BaCu₂S₂ is a semiconductor. Its band gap is about 2.3 eV. For Ba₃GeO, the band gap is around 0.58 eV. How wide is the band gap in BaZnBO₃F? It's around 5.56 eV. The band gap of Ba2MnO2Ag1.86Se2 is around 1.18 eV.